HfNCl is a wide-gap material. Its band gap is 3.5 eV. For Hf0.75Nb0.25, the band gap is zero. Hf0.3Ti0.7Se2 has a 0.1 eV band gap. What is the band gap of HfS0.51Se1.49? It is about 1.35 eV.